Measurements on Lu2Si2O7 (C2/m) yield a Ce3+ absorption energy of 3.5 eV.